With a band gap of 1.64 eV, Pb2As2S5 is a semiconductor.

ScNb(PbO3)2 is known to have a band gap of around 3.2 eV.

Sb2PbO6 possesses a band gap of around 3.54 eV.

Another example is PbVO3Cl, with a band gap of 2.25 eV.